formula	value (experimental) [bar]
Tb (P63/mmc): Critical uniaxial tensile stress along [0001] above which helical antiferromagnetic order in Tb is completely suppressed (tension positive)	680